Niobium monocarbide (NbC) is metallic, so its band gap is 0 eV. Nb2CCl2 is a metallic conductor, and has no band gap.